Laboratory data

According to lab measurements, SbMoOF9 (P21/c) has a unit cell of 15.52 Å³ per atom.

According to lab measurements, Al4P3H3O15 (C2/c) has a unit cell of 9.54 Å³ per atom.

In the laboratory, TbSi2Rh2 (I4/mmm) shows a unit cell of a = 4.037 Å, c = 9.95 Å, 16.22 Å³ per atom.

In the laboratory, Na2BeSi2O6 (Fdd2) shows a unit cell of a = 6.881 Å, b = 21.129 Å, c = 21.188 Å, 11.67 Å³ per atom.

In the laboratory, Ba2SiS4 (Pnma, powder) shows a unit cell of a = 8.93 Å, b = 6.79 Å, c = 12.02 Å.

In the laboratory, RbEu(FeAs)4 (P4/mmm, powder, 295 K) shows a unit cell of a = 3.89 Å, c = 13.315 Å.

In the laboratory, CsNdS2 (R-3m) shows a unit cell of a = 4.19 Å, c = 23.926 Å.

In the laboratory, Li4Sr3Si2N6 (C2/m, 200 K) shows a unit cell of b = 9.687 Å.

In the laboratory, Ge2Sb2Te5 (P-3m1) shows a unit cell of a = 4.22 Å, c = 17 Å.

In the laboratory, BP (F-43m, zinc blende, 100 K) shows a unit cell of a = 4.538 Å.

According to lab measurements, C7H7Br (P21, 150 K) has a unit cell of 11.23 Å³ per atom.

According to lab measurements, NaOsO3 (Pnma, orthorhombic perovskite, Pbnm setting) has a unit cell of a = 5.338 Å, b = 5.383 Å, c = 7.582 Å.

In the laboratory, KLiC2 (Pmmn) shows a unit cell of b = 5.046 Å.

According to lab measurements, Mo4Tb2Al3C3 (C2/c, powder, monoclinic i-MAX, 300 K) has a unit cell of a = 9.542 Å, b = 5.522 Å, c = 14.06 Å.

In the laboratory, MnSnRh2 (Fm-3m) shows a unit cell of a = 6.252 Å, 15.27 Å³ per atom.

According to lab measurements, Pt5Se4 (P21/c) has a unit cell of a = 6.584 Å, b = 4.602 Å, c = 11.1 Å.